TbMo₆Se₈
Band gap: 0 eV

Cu₂OSeO₃
Band gap: 2.5 eV

NaInS1.5Se0.5
Band gap: 2.89 eV

FePSe₃
Band gap: 1.3 eV

Hg₂GeSe₄
Band gap: 1.17 eV

HfSe₃
Band gap: 1.02 eV